LiMo6S8 is a metal, with no band gap.

LiRh is a metal (E_g = 0 eV).